What is the band gap of EuCuBi? It has none, as it is a metal. It takes 0.28 eV to lift an electron across the band gap of Mg3Sb1.5Bi0.5. BiB2O4(OH) possesses a band gap of 4.28 eV. DyV2BiO8 is a semiconductor with a band gap of approximately 2.66 eV. Mg3Sb1.2Bi0.8 is a narrow-gap material with a band gap of 0.24 eV. Another example is Bi5O7I, with a band gap of 2.59 eV. Another example is Mn(BiTe2)2, with a band gap of 0.17 eV. The conduction band of Ba2TbBiO6 lies about 0.92 eV above its valence band. How wide is the band gap in BiCuSeO? It's about 0.8 eV. Bi2O2(OH)(NO3) is known to have a band gap of about 3.24 eV.